Laboratory data

[lab-measured] KRu4O8 (I4/m): unit cell = a = 9.885 Å, c = 3.127 Å, 11.75 Å³ per atom
[lab-measured] Zn0.365Ga0.453S (F-43m): unit cell = a = 5.285 Å
[lab-measured] DyMnO3 (Pnma, orthorhombic perovskite, Pbnm setting, 2.4 K): unit cell = a = 5.269 Å, b = 5.845 Å, c = 7.331 Å
[lab-measured] ErPt2Al3 (Cmmm, polycrystal, 295 K): unit cell = a = 10.773 Å, b = 18.66 Å, c = 4.131 Å
[lab-measured] Au0.15Cu0.15Te0.7 (Pm-3m): unit cell = a = 3 Å
[lab-measured] AlC2H6TeCl3 (Pbcm, 100 K): unit cell = a = 6.248 Å, b = 13.114 Å, c = 10.514 Å, 16.57 Å³ per atom
[lab-measured] CuS (Cmcm, 8 K): unit cell = a = 3.763 Å, b = 6.568 Å, c = 16.225 Å, 16.71 Å³ per atom
[lab-measured] C10H8CdI2N2 (Cmmm, 180 K): unit cell = a = 11.83 Å, b = 13.138 Å, c = 4.157 Å, 14.05 Å³ per atom
[lab-measured] KYb2F7 (P2): unit cell = 15.93 Å³ per atom
[lab-measured] C8H18N2O4 (C2/m, 298 K): unit cell = a = 13.17 Å, b = 7.182 Å, c = 5.798 Å
[lab-measured] Cs2HgF4 (I4/mmm): unit cell = c = 14.518 Å
[lab-measured] Ca2SiO4 (P21/c, powder): unit cell = a = 5.505 Å, b = 6.752 Å
[lab-measured] ZrSiO4 (I41/a): unit cell = a = 4.738 Å, c = 10.506 Å
[lab-measured] LaFeO3 (Pnma, powder, 295 K): unit cell = a = 5.56 Å, b = 7.851 Å, c = 5.555 Å
[lab-measured] FeSbO4 (P42/mnm): unit cell = c = 3.077 Å
[lab-measured] BH6C6ClO2 (P21/c, 133 K): unit cell = 11.86 Å³ per atom
[lab-measured] Ta5Si3 (I4/mcm): unit cell = a = 6.517 Å, c = 11.873 Å, 15.76 Å³ per atom
[lab-measured] C5H3ClNO2 (P-1, 150 K): unit cell = 11.90 Å³ per atom
[lab-measured] SrNbO2N (I4/mcm): unit cell = a = 5.71 Å, c = 8.104 Å
[lab-measured] NdTiTaO6 (Pnma): unit cell = a = 10.968 Å, b = 7.501 Å, c = 5.351 Å
[lab-measured] BaYFeCuO5 (P4mm, powder): unit cell = a = 3.871 Å, c = 7.663 Å
[lab-measured] La3Ta2N6 (I4/mmm, 293 K): unit cell = a = 4.067 Å, c = 20.451 Å, 15.38 Å³ per atom
[lab-measured] Gd2Zr2O7 (Fd-3m, ceramic, cubic pyrochlore): unit cell = a = 10.525 Å
[lab-measured] KGaSb2 (Cmce): unit cell = a = 7.65 Å, b = 18.048 Å, c = 29.635 Å, 31.97 Å³ per atom